Table 9. Forbidden gap of some solids
Material	Eg (eV)
ScVO₄	3.49
V₃Ir	0
DyVO₄	3.72
TaV₂	0
ScV0.4P0.6O4	3.61
K₂V₃O₈	0.5